RbGaGeS₄ is a wide-gap material. Its band gap is around 3.26 eV.

Going from Nd₄(GeS₄)₃ to Na₂In₂GeS₆, the band gap rises from 2.62 eV to 3.17 eV.

Silver antimony disulfide (AgSbS₂) possesses a band gap of 1.72 eV.

PbTe0.55Se0.35S0.1 and KLaGeS₄ have band gaps of 0.32 and 3.4 eV, respectively.

Nickel cobalt sulfide (NiCo₂S₄) is a metallic conductor, and has no band gap.

How wide is the band gap in Ba4Hf1.056Zr2.944S12? It's 1.88 eV.

Pb₁₀Ag₃Sb₁₁S₂₈ possesses a band gap of around 1.39 eV.

LiLaSiS₄ has a band gap of around 3.71 eV.